What is the forbidden gap of UIrSi3? It has none, as it is a metal. What is the forbidden gap of U3Ir? It has none, as it is a metal. For UCoSn, the forbidden gap is zero. Uranium trisilicide (USi3) has no forbidden gap: it is a metal. As4U3 is metallic, so its forbidden gap is 0 eV. What is the forbidden gap of uranium tetraboride? It has none, as it is a metal.